CsYSiS4
Band gap: 3.8 eV

YGa5Co
Band gap: 0 eV

Y3Si5N9O
Band gap: 4.0 eV

YAl3(BO3)4
Band gap: 7.5 eV

Pt2Y3
Band gap: 0 eV

Y2Cl3
Band gap: 1.14 eV